Table 1. Band-gap energy of some solids
Material	E_g (eV)
RbAu(IO3)4	2.5
Rb2TeI6	1.43